HfS0.51Se1.49 is a semiconductor whose band gap is approximately 1.35 eV. Beryllium sulphide's band gap is 5.5 eV. The band gap of SnP₂S₆ is 2.3 eV. CsAgCdS₂ possesses a band gap of about 2.42 eV. In₄S₅ has a 0.9 eV band gap. For Li₄CdSn₂S₇, Eg = 2.59 eV. Arsenic(II) sulfide (As₄S₄)'s band gap is about 2.5 eV. LaSO is known to have a band gap of 2.56 eV. Eg(Y6Si2.5S14) = 2.4 eV. LiEuAsS₃ (Eg = 2.0 eV) is a semiconductor.